Reported measurements

According to lab measurements, BiVO4 (C2/c, by solid-state ⁵¹V NMR, on a polycrystal, for V) has a field gradient asymmetry of 0.38.

According to lab measurements, RbVO3 (Pbcm, by nuclear magnetic resonance, on a single crystal, for Rb) has a field gradient asymmetry of 0.75.